The forbidden gap is 1.3 eV in NaSbSe₂, against 0.28 eV in Pb0.94Ge0.06Se. CsCuPSe₃'s forbidden gap is approximately 2.44 eV. The forbidden gap of NaYbSe₂ is approximately 1.9 eV. The forbidden gap in CsCdSmSe₃ amounts to 2.47 eV. The conduction band of AgAlSnSe₄ lies 1.85 eV above its valence band. LiAlSe₂ has a 3.6 eV forbidden gap. For NaSc(SeO₃)₂, Eg = 5.5 eV. What is the forbidden gap of CsHgSbSe₃? It is approximately 1.65 eV. Ga₂GeSnSe₆ exhibits a forbidden gap of 1.98 eV.